Table 7. Bandgap of some solids
Material	Eg (eV)
Rb2TiCu2S4	2.19
LiCu3TiS4	2.23
Cu3TaS4	2.75
Cu2Sn0.5Si0.5S3	1.4
UCuSn	0
EuErCuSe3	1.79